Take the bandgap of zinc germanium dinitride to be 3.3 eV. CZSiS (Cu₂ZnSiS₄) possesses a bandgap of 3.04 eV. ZnCd₂Se₃ is a semiconductor. Its bandgap is approximately 1.99 eV. The accepted value for the bandgap of SrZnGeS₄ is 3.63 eV. Another example is Gd₂TiZnO₆, with a bandgap of 3.8 eV. Zn₂Mo₃O₈ is known to have a bandgap of approximately 1.9 eV.